Laboratory data

As measured, Ba2Si3O8 (P21/c, powder, at 656 nm, middle principal value) is found to have a refractive index of 1.622.